Experimental results

As measured, Cu1.78Se (Fm-3m) is found to have a unit cell of a = 5.75 Å.
As measured, SrHI (P4/nmm) is found to have a unit cell of a = 4.37 Å, c = 8.45 Å, 26.9 Å³ per atom.
As measured, NaPPdS4 (I4/mcm) is found to have a unit cell of a = 7.31 Å, c = 12.23 Å, 23.3 Å³ per atom.
C21H21OP (R3, 293 K) was studied experimentally, and its unit cell equals a = 16.68 Å, c = 5.47 Å, 10.0 Å³ per atom.
As measured, CuTeSeCl (P21/c, powder) is found to have a unit cell of a = 7.98 Å, b = 4.76 Å.
As measured, LaAs (Fm-3m) is found to have a unit cell of a = 6.12 Å, 28.7 Å³ per atom.
Ce2Co7B3 (P6/mmm) was studied experimentally, and its unit cell equals a = 5.05 Å, c = 12.89 Å, 11.9 Å³ per atom.
PdAs2 (Pa-3) was studied experimentally, and its unit cell equals a = 5.99 Å.
As measured, K2Cr3O10 (P21/c) is found to have a unit cell of 16.4 Å³ per atom.
BaPt2P3 (P21/c) was studied experimentally, and its unit cell equals b = 5.78 Å.
H3C4N3 (Pc, 158 K) was studied experimentally, and its unit cell equals 10.7 Å³ per atom.
Li2MgSnSe4 (Pmn21, orthorhombic diamond-like, 296.15 K) was studied experimentally, and its unit cell equals a = 8.4 Å, b = 7.18 Å, c = 6.73 Å.
As measured, K3LaP2S8 (P21/c, 168 K) is found to have a unit cell of 26.4 Å³ per atom.
WO3 (P21/c) was studied experimentally, and its unit cell equals 13.2 Å³ per atom.
Ag5C6O11N3H8S2 (C2/m, 295 K) was studied experimentally, and its unit cell equals 11.4 Å³ per atom.
As measured, TbFe6Sn6 (Cmcm) is found to have a unit cell of a = 8.92 Å, b = 18.62 Å, c = 5.39 Å, 17.2 Å³ per atom.
As measured, CdH2C2SIN3 (Pbcn, 293 K) is found to have a unit cell of a = 11.06 Å, b = 8.26 Å, c = 14.51 Å, 16.6 Å³ per atom.
AgC2O2N4H (P21/c, 296 K) was studied experimentally, and its unit cell equals 11.8 Å³ per atom.
As measured, TePb2Se (Fm-3m) is found to have a unit cell of a = 6.29 Å.
As measured, Ba3V2O8 (R-3m) is found to have a unit cell of a = 5.76 Å, c = 21.29 Å, 15.7 Å³ per atom.
YTaO4 (P2/c, powder) was studied experimentally, and its unit cell equals c = 5.3 Å.
As measured, Co2RuO4 (Fd-3m) is found to have a unit cell of a = 8.29 Å.
Ca1.9Sr0.1RuO4 (Pbca, 10 K) was studied experimentally, and its unit cell equals a = 5.42 Å, b = 5.48 Å, c = 11.94 Å.
As measured, K2Zn3H2S3O12F4 (Cmc21) is found to have a unit cell of a = 17.72 Å, b = 7.67 Å, c = 9.75 Å, 12.7 Å³ per atom.